Table 2. Band gap of some solids
Material	Eg (eV)
CsNiCl3	3.51
UNi2In	0
Sr2Ni0.6Zn0.4TeO6	3.8
NiPSe3	1.2
NiS2	0.27
LaNiO3	0